The band gap in Bi₂TeO₅ amounts to 3.21 eV.

BiPdTe is a metal (E_g = 0 eV).

Ga2Se1.2Te1.8 is a semiconductor. Its band gap is approximately 1.3 eV.

Cs₂Cd₃Te₄ is a semiconductor whose band gap is 2.45 eV.

Cs₂ZnGe₃Te₈ possesses a band gap of about 1.07 eV.

GaTe0.6Se0.4 has a 1.78 eV band gap.